Table 5. Band gap of some solids
Material	E_g (eV)
CdSiAs₂	1.55
CuPbAsS₃	1.33
GaAs0.4P0.6	2.1
Pb₂As₂S₅	1.64
IrAs₂	1.0
As0.41P0.59	0.19